Take the band gap of InSbMoO6 to be 2.9 eV.

Molybdenum(IV) telluride (MoTe2) has a 1.0 eV band gap.